Experiments find that Hg3S2ICl (C2/m) has a unit cell of 27.56 Å³ per atom.
Experiment gives H12C6SO4 (P212121, 238 K) a unit cell of a = 6.515 Å, b = 11.386 Å, c = 11.817 Å, 9.53 Å³ per atom.
Experiments find that TlH7C5O2 (Iba2, 223 K) has a unit cell of a = 11.326 Å, b = 20.62 Å, c = 5.384 Å, 10.48 Å³ per atom.
Experiment gives YAl2Pt5 (I4/mmm, polycrystal) a unit cell of a = 4.075 Å, c = 14.948 Å.
Experiment gives Na1.16In1.18Sb0.66O4 (Pnma, 298 K) a unit cell of c = 11.286 Å.
Experiment gives ScCoSi (Pnma, powder) a unit cell of a = 6.401 Å.
Experiment gives CsB3H2O5F2 (P21/c, 300 K) a unit cell of 13.08 Å³ per atom.
Experiment gives BaCa4Cu2N4 (P4/ncc) a unit cell of a = 8.237 Å, c = 12.573 Å, 19.39 Å³ per atom.
Experiments find that SrFeAsF (P4/nmm, powder, tetragonal ZrCuSiAs type, 240 K) has a unit cell of a = 4 Å, c = 8.962 Å.
Experiments find that KMgH3N2 (Pnma, 298 K) has a unit cell of a = 9.35 Å, b = 3.663 Å, c = 9.89 Å, 12.10 Å³ per atom.
Experiment gives C6H12N2PdS4 (P-1, 295 K) a unit cell of a = 6.482 Å, b = 7.034 Å, c = 7.68 Å.
Experiment gives Dy2Ni2Al (Immm, polycrystal) a unit cell of b = 5.391 Å.